Another example is Mg2Ge0.6Si0.4, with a band gap of 0.75 eV.

CaMg2N2 is a wide-gap material. Its band gap is approximately 3.2 eV.

Mg2In is a metal, with no band gap.

MgAgSb is characterized by a band gap of around 0.16 eV.

Cs2MgSn3Se8 ($E_g$ = 1.92 eV) is a semiconductor.

With a band gap of 2.05 eV, Mg2SnS4 is a semiconductor.

Lu0.5Tm0.5VO4 possesses a band gap of 3.66 eV.

LuCo2 is a metal ($E_g$ = 0 eV).

How wide is the band gap in LuRhO3? It's 2.2 eV.

AgLu is metallic, so its band gap is 0 eV.